Table 9. Band gap of some solids
Material	E_g (eV)
LiFeP₂O₇	2.58
HoFe0.5Cr0.5O3	1.94